K2Cd3Te4 is a semiconductor with a forbidden gap of 2.26 eV. It takes 3.3 eV to lift an electron across the forbidden gap of Ba2CdTeO6. CdP4 is a semiconductor whose forbidden gap is 1.0 eV. The conduction band of MnCd4Te5 lies 1.72 eV above its valence band. LaCd3P3 is characterized by a forbidden gap of 0.73 eV. CdS (wurtzite) possesses a forbidden gap of approximately 2.42 eV.